Copper antimony disulphide possesses a bandgap of around 1.5 eV.

Rb₇Sb₃Cl₁₆ has a wider bandgap (3.27 eV) than Ga0.832In0.168As0.134Sb0.866 (0.56 eV).

Cs3Sb1.7Bi0.3Cl9 is known to have a bandgap of 2.85 eV.

BaMn₂Sb₂'s bandgap is around 0.41 eV.

The accepted value for the bandgap of Bi₃SbO₇ is about 2.71 eV.

Antimony triiodide has a bandgap of about 2.3 eV.

AgSbO₃ (ilmenite) is a semiconductor with a bandgap of 2.4 eV.

What is the bandgap of Ga0.75In0.25Sb? It is about 0.5 eV.

SrOs₄Sb₁₂ is a metal (Eg = 0 eV).